EuAuAs
Gap: 0 eV

NdZnAsO
Gap: 1.9 eV

AuPb₂
Gap: 0 eV

Ta₃Au
Gap: 0 eV

EuAu₅
Gap: 0 eV

Au₅Sn
Gap: 0 eV

Nb₃Au
Gap: 0 eV

AuZn₃
Gap: 0 eV

Au0.5Pt0.5
Gap: 0 eV

CaAu₅
Gap: 0 eV